Experimental results

Experiments find that KTlO (C2/m) has a unit cell of 23.41 Å³ per atom.